Another example is CdFe2O4, with a band gap of around 2.3 eV. Cd2P2Se6 has a band gap of 2.28 eV. CdF2 is known to have a band gap of 8.0 eV. Another example is Zn0.05Cd0.95S, with a band gap of 2.48 eV. Cd0.9766Zn0.0234Te has a 1.51 eV band gap. Take the band gap of Cd0.89Mn0.11Te to be about 1.75 eV.